Another example is PbBi2Nb2O9, with a bandgap of approximately 2.88 eV. For Bi12TiO20, E_g = 3.1 eV. The bandgap is 3.1 eV in KVO3, against 0.48 eV in V2PO5. For Li3TaO4, E_g = 4.65 eV. Consider Zn0.5Mg0.5Ga2O4, which has a bandgap of around 4.75 eV. Bi2O3 (α) exhibits a bandgap of approximately 2.85 eV. Li2La2Ti3O10 is a wide-gap material with a bandgap of 3.64 eV. Another example is BeAl2O4, with a bandgap of about 9.0 eV. GaCuO2 (Pna21) is known to have a bandgap of 1.47 eV.